Laboratory data

Measurements on CuY (Pm-3m) yield a melting point of 1208 K.